What is the bandgap of Ba3In2O6? It is approximately 2.8 eV.

Al0.9In1.1Se3 is known to have a bandgap of 2.3 eV.

KInSnS4 is a semiconductor whose bandgap is approximately 2.3 eV.

NaInSnS4 is a semiconductor whose bandgap is 2.4 eV.

GaInO3 possesses a bandgap of 3.3 eV.

For indium(III) phosphide (InP), the bandgap is 1.35 eV.

Take the bandgap of diindium tritelluride (In2Te3) to be 1.0 eV.

The conduction band of Sr2InSbO6 lies about 4.2 eV above its valence band.

Al1.04In0.96P2 possesses a bandgap of 2.3 eV.

The conduction band of BaIn2O4 lies around 2.8 eV above its valence band.